E_g(yttrium indate) = 3.8 eV. With a bandgap of 4.1 eV, Tm(IO₃)₃ is a wide-gap material. CeSbSe₂O has a 0.6 eV bandgap. With a bandgap of 9.0 eV, silicon(IV) oxide is an insulator. EuCu₃Fe₄O₁₂ and Ca0.98Mg0.02TiO3 have bandgaps of 0.12 and 3.44 eV, respectively.